CsK2Sb (Fm-3m, film) | measured | ionisation energy 2.1 eV
Fe2O3 (R-3c, film, hematite (alpha, corundum type)) | measured | ionisation energy 6.6 eV
InP (F-43m, (110) face) | measured | ionisation energy 5.8 eV
Ca(ZnP)2 (P-3m1, powder) | measured | ionisation energy 5 eV
Sr0.98La0.02TiO3 (Pm-3m, film, 15 nm, (001) face) | measured | ionisation energy 7.5 eV
Cu0.9967Li0.0033CSN (P63mc, film) | measured | ionisation energy 5.7 eV